Take the bandgap of distrontium cuprate (Sr₂CuO₃) to be 1.5 eV.

With a bandgap of 4.17 eV, cuprous azide is a wide-gap material.

How wide is the bandgap in Cu₃SbSe₃? It's 0.95 eV.

Rb₄CuSb₂Cl₁₂ has a 0.9 eV bandgap.